The valence and conduction bands of TbCrO3 are separated by 3.27 eV.

The conduction band of Ba2TbBiO6 lies around 0.92 eV above its valence band.